The valence and conduction bands of Li3VO4 are separated by about 3.87 eV.

What is the bandgap of Li2CdSnS4? It is about 3.26 eV.